CuWO4 and MgWO4 have band gaps of 2.3 and 4.06 eV, respectively. WS2 has a 1.35 eV band gap. La3WO6Cl3 is known to have a band gap of about 3.84 eV. What is the band gap of W2B? It has none, as it is a metal. ZrW2O8 possesses a band gap of around 4.0 eV. Zn3WN4 has a wider band gap (4.0 eV) than NaFe(WO4)2 (2.3 eV). The band gap of RhW is 0 eV, as it is metallic. W is metallic, so its band gap is 0 eV.